RuSbTe
Gap: 0.5 eV

Al0.4Ga0.6Sb
Gap: 1.16 eV

Cs3Sb0.48Bi1.52Cl9
Gap: 2.88 eV

Cs₄CuSb₂Cl₁₂
Gap: 1.0 eV